Values from experiment

Y(VSn)6 (P6/mmm): Coefficient A of the T^2 term in the in-plane resistivity (below about 125 K) of YV6Sn6 with 1.4 of the 6 Sn atoms per formula replaced by Sb; Sb lowers it from 0.00285 uOhm cm/K^2 in the undoped crystal | lab-measured | value 0.000964 uOhm cm/K^2